Tl2SiSe3 (E_g = 2.1 eV) is a semiconductor.

How wide is the forbidden gap in CsSmGeSe4? It's approximately 2.2 eV.

Cu3PS3Se (E_g = 2.06 eV) is a semiconductor.

Silver aluminum diselenide (AgAlSe2) is a semiconductor. Its forbidden gap is around 2.55 eV.